Table 1. Band gap of some solids
Material	Eg (eV)
BiCoO3	1.7
Pb0.4Ca0.3Sr0.3MoO4	3.4
Ce2O3	2.4
Lu0.5Sc0.5FeO3	1.75